| Crystal | Band gap (eV) |
|---|---|
| Cu2Ga2.4ZnS5.6 | 2.3 |
| Ga2Se1.2Te1.8 | 1.3 |